The band gap is 0 eV for Nb3Si, 0 eV for CePt3Si, 0 eV for CeMo2Si2C, 1.71 eV for silicon phosphide (SiP), 2.4 eV for silicon(IV) selenide, 2.82 eV for Ce3Br(SiS4)2, 0 eV for YAl2Si2, 0 eV for yttrium monosilicide (YSi), 1.12 eV for elemental silicon (Si) and 0 eV for iridium trisilicide (IrSi3).